Hg(CNO)2 is a wide-gap material whose energy gap is about 4.4 eV.

AgCNO exhibits an energy gap of around 4.0 eV.